composition, source, plasma energy [eV]
"ZrN (Fm-3m, film, 295 K)", lab-measured, 8.1